Experimental results

Q: What unit cell has been measured for CeCr2Si2C (P4/mmm, polycrystal)?
A: a = 4.019 Å, c = 5.29 Å.

Q: What unit cell has been measured for TiP2O7 (Pa-3, 293 K)?
A: a = 23.534 Å.

Task: give the experimental result for C7H9CuN3O4 (P-1, 295 K).
Answer: unit cell 9.06 Å³ per atom

Q: What unit cell has been measured for NaAuF4 (I4/mcm)?
A: a = 5.64 Å, c = 10.49 Å, 13.90 Å³ per atom.

Q: What unit cell has been measured for Fe(SbO2)2 (P42/mbc, powder)?
A: a = 8.616 Å, c = 5.921 Å.

Q: What unit cell has been measured for La2ClCN3 (Cmmm, 293 K)?
A: a = 13.391 Å, b = 9.634 Å, c = 3.957 Å.

Q: What unit cell has been measured for CH2BO (C2/c)?
A: 12.36 Å³ per atom.

Q: What unit cell has been measured for Nb3I8 (R-3m)?
A: a = 7.6 Å, c = 41.715 Å, 31.62 Å³ per atom.